In2FeS3.6Se0.4 possesses a bandgap of around 1.33 eV. The bandgap in NaIn0.9Fe0.1O2 amounts to 2.8 eV. Co2FeGa is a metal, with no bandgap. What is the bandgap of iron iodate? It is approximately 2.1 eV. Elemental iron is a metal, with no bandgap. Yttrium iron garnet has a bandgap of 2.8 eV.